Measured properties

Q: What unit cell has been measured for Sr3CoIrO6 (R-3c, powder)?
A: a = 9.621 Å, c = 11.154 Å.

Task: give the experimental result for Rb3GePSe7 (P-1, 293 K).
Answer: unit cell 32.03 Å³ per atom